The bandgap is 1.36 eV in RbBiS2, against 1.23 eV in KBiS2 (alloy).

How wide is the bandgap in Hg3AsS4Br? It's 2.43 eV.

Zn5In2S8 is a semiconductor. Its bandgap is 2.84 eV.

The bandgap is 2.5 eV in Ba3GeTeS4, against 2.49 eV in K3Cu3Th2S7.